What is the band gap of BaBrF? It is approximately 8.3 eV.

The band gap is 1.8 eV in CsCuBr3, against 1.75 eV in Cs1.96K0.04AgBiBr6.

Take the band gap of CdSnSBr2 to be 2.72 eV.

Take the band gap of KZn2BO3Br2 to be about 5.93 eV.

The conduction band of BiOBr lies 2.75 eV above its valence band.

What is the band gap of Rb2SnBr5.5I0.5? It is 2.29 eV.

BiOBr0.875I0.125 is a semiconductor. Its band gap is around 2.0 eV.

The conduction band of Bi0.3Sb1.7Te3 lies 0.2 eV above its valence band.

The conduction band of PbBi2Nb2O9 lies about 2.88 eV above its valence band.